BaHf0.45Zr0.55S3
Bandgap: 1.88 eV

hafnium monoboride
Bandgap: 0 eV